It takes approximately 3.5 eV to lift an electron across the band gap of CsZr0.5W1.5O6.

SmOCl has a wider band gap (4.74 eV) than CuSeO3 (3.9 eV).

Li2MgGeO4 possesses a band gap of 5.47 eV.

BaPd(SeO3)2 is a semiconductor. Its band gap is about 2.15 eV.

The valence and conduction bands of Ca5Mg4(VO4)6 are separated by about 2.59 eV.